The band gap is 1.05 eV for Cd4HgTe5, 2.2 eV for K2CdSnS4, 1.46 eV for BaCd2P2, 1.64 eV for Cd0.95Be0.05Te, 0 eV for CdCNi3, 2.8 eV for CdTiO3, 1.61 eV for Cd0.97Be0.03Te, 2.96 eV for Pb0.1Cd0.9I2, 1.64 eV for ZnCd4Te5 and 1.38 eV for Cu2CdSnS4.